| Compound | Band gap (eV) |
|---|---|
| Na0.75Cu0.25In5S8 | 1.85 |
| ScCu | 0 |
| CuIn5Te8 | 0.94 |
| CsCuBr3 | 1.8 |
| LiCu3TiTe4 | 1.34 |
| CuAlSe2 | 2.67 |
| DyBi | 0 |
| Dy2O3 | 5.0 |
| Dy4O4Se3 | 1.32 |
| DyVO4 | 3.72 |